The conduction band of copper(I) tetrachloroaluminate lies around 4.39 eV above its valence band.

The valence and conduction bands of aluminium phosphide are separated by about 2.45 eV.

Aluminium antimonide (AlSb) possesses a band gap of 1.6 eV.

Aluminium phosphate has a 8.1 eV band gap.

The band gap in Al5C3N amounts to approximately 2.2 eV.

Au5Al2 is a metal ($E_g$ = 0 eV).

ThAl3 has no band gap: it is a metal.

Al2SiO5 is known to have a band gap of around 9.4 eV.

Ce3Al has no band gap: it is a metal.

For LuAl3, the band gap is zero.